Table 3. Band gap of some solids
Material	$E_g$ (eV)
Mo6S8	0
dineodymium trisulfide (Nd2S3)	2.65
copper iron tin sulphide (Cu2FeSnS4)	1.5
Ba2Cd2Cu2S5	2.21
Cu0.645Ga0.615Ge0.38S2	2.28
Cu3LuS3	1.5
Hg3AsS4Br	2.43
Ba3In2O5Cu2S0.5Se1.5	1.44
Cd4SiS6	2.75
K2BaSnS4	3.09